What is the bandgap of Ni3ZnN? It has none, as it is a metal.

How wide is the bandgap in copper(I) thiocyanate? It's about 3.5 eV.

The conduction band of copper tetracyanonickelate (CuNi(CN)4) lies 2.7 eV above its valence band.

With a bandgap of approximately 2.45 eV, C4H4N6O5 is a semiconductor.